CuAlGeSe4 (E_g = 2.25 eV) is a semiconductor.

The valence and conduction bands of Ba2Cd2Cu2S5 are separated by 2.21 eV.

The bandgap of Cu4Al3 is 0 eV, as it is metallic.

What is the bandgap of Ca2Cu6P5? It has none, as it is a metal.

How wide is the bandgap in Cu3TaSe4? It's 2.35 eV.

The conduction band of CuIn5Te8 lies 0.94 eV above its valence band.

It takes 2.99 eV to lift an electron across the bandgap of CuBr.

Hf3Co(CuS4)2 is a narrow-gap material with a bandgap of 0.22 eV.

CuI is characterized by a bandgap of around 3.0 eV.

E_g(Cu2ZnSnS0.92Se3.08) = 1.19 eV.